| Crystal | Band gap (eV) |
|---|---|
| Ag2BaSiS4 | 2.2 |
| SnMo6S8 | 0 |
| K2ZnS2 | 3.9 |
| Ce2SiS5 | 2.34 |